La2O2SO4 has a wider energy gap (5.3 eV) than Na2Nb4O11 (3.6 eV).

Ba2MnO2Ag1.86Se2 (E_g = 1.18 eV) is a semiconductor.

Bi2O3 (α) exhibits an energy gap of 2.85 eV.

With an energy gap of approximately 3.21 eV, Bi2TeO5 is a wide-gap material.

Consider Ho2O3, which has an energy gap of approximately 5.3 eV.